Cu2ZnSnS1.84Se2.16 has a bandgap of approximately 1.27 eV.

For CuInS2, Eg = 1.53 eV.

The bandgap of Cu0.75Ag0.2InTe2 (0.93 eV) is narrower than that of Cu0.645Ga0.615Ge0.38S2 (2.28 eV).

Cu3PSe4 is characterized by a bandgap of approximately 1.35 eV.

Take the bandgap of CuScO2 to be approximately 3.5 eV.

The bandgap is 2.0 eV in La5Cu6O4S7, against 1.6 eV in Cu3DyS3.

The valence and conduction bands of Ca3Cu2O4Cl2 are separated by 1.4 eV.

NbCu3Se4 is a semiconductor with a bandgap of 2.14 eV.